Experimental results

composition	unit cell (measured)
MgV2O4 (I-4m2, powder, tetragonal distorted spinel, 6 K)	a = 5.96 Å, c = 8.379 Å
MnSnH24C6Se12N6 (P-1, 223 K)	14.41 Å³ per atom
MoSCl3 (C2/c, 293 K)	23.46 Å³ per atom
Sc0.7Nb0.3Fe2 (P63/mmc, 300 K)	a = 4.93 Å, c = 8.056 Å
SbPt (P63/mmc)	a = 4.126 Å, c = 5.481 Å, 20.20 Å³ per atom
PrTiO3 (Pnma, orthorhombic perovskite, Pbnm setting)	a = 5.555 Å, b = 5.615 Å, c = 7.821 Å
CoP4H24C6N2O16 (P21/c, 125 K)	8.18 Å³ per atom
PuSi2Au2 (I4/mmm)	a = 4.251 Å, c = 10.195 Å, 18.42 Å³ per atom
H3CN2O (P21/c, 293 K)	8.79 Å³ per atom
C3H5N5 (P21/c, 298 K)	9.01 Å³ per atom
Si0.043Ge0.957O2 (P3121)	a = 4.981 Å, c = 5.627 Å
SiO2 (P3221)	a = 4.91 Å, c = 5.4 Å, 12.53 Å³ per atom
Rb4Mo5H4Se2O23 (C2, 293 K)	15.29 Å³ per atom
Na2Cu2P2O7F2 (C2/c, 120 K)	11.61 Å³ per atom
Ti3Si0.5Ge0.5C2 (P63/mmc)	a = 3.082 Å, c = 17.751 Å
H7C6O3F (P212121, 293 K)	a = 6.346 Å, b = 7.854 Å, c = 12.129 Å, 8.89 Å³ per atom
CeCu2Sn2 (P4/nmm, polycrystal)	c = 10.355 Å
V8Zn3CoO16 (Fd-3m)	a = 8.391 Å
Co0.4Zn0.6Fe2O4 (Fd-3m, 295 K)	a = 8.421 Å
Ca2Al2Sn2O9 (Pbcn, 293 K)	a = 8.987 Å, b = 5.489 Å, c = 14.903 Å, 12.25 Å³ per atom
CaCO3 (Pnma)	a = 5.742 Å, b = 4.961 Å, c = 7.97 Å, 11.35 Å³ per atom
MnNb4S8 (P63/mmc)	a = 6.656 Å, c = 12.459 Å, 18.39 Å³ per atom
HfO2 (Pbca)	a = 5.06 Å, b = 10.017 Å, c = 5.228 Å, 11.04 Å³ per atom
C6H6N5Cl (P21/c, 298 K)	11.43 Å³ per atom